Values from experiment

Al2O3 (R-3c, in the basal plane) was studied experimentally, and its static permittivity equals 9.3.

BaSr4Nb4O15 (P-3c1, 95% dense) was studied experimentally, and its static permittivity equals 45.